Another example is lead thiohypodiphosphate, with a band gap of 2.57 eV. Nb₂SC is metallic, so its band gap is 0 eV. For SnS1.7Se0.3, E_g = 1.87 eV. K₂Cu₂GeS₄ has a 2.3 eV band gap. Ag₇PbP₃S₁₂ is known to have a band gap of about 2.09 eV. What is the band gap of arsenic trisulfide (As₂S₃)? It is around 2.5 eV.